Gap
- CaMg2N2: 3.2 eV
- Li3CaMnN3: 1.19 eV
- Ca5Ga2Sb6: 0.43 eV
- CsCa2Nb3O10: 3.65 eV
- KCaF3: 10.86 eV
- Ca2Sb2O7: 4.02 eV
- Ca: 0 eV
- Ca2CuO2Cl2: 2.04 eV
- Ba0.928Ca0.072Si2: 1.17 eV
- CaGe3: 0 eV